YMnO3
Band gap: 1.28 eV

Sn0.97Ni0.03O2
Band gap: 3.76 eV